How wide is the bandgap in KBa2SnS4Cl? It's around 2.3 eV. Cs2SnI0.43Cl5.57 is a wide-gap material whose bandgap is 3.32 eV.